Laboratory data

[measured] Mg2SiO4 (Imma): Volume of the conventional cell (8 formula units) at a hydrostatic pressure of 7.30 GPa, down from 538.21 Å^3 at ambient pressure: value = 517.73 Å^3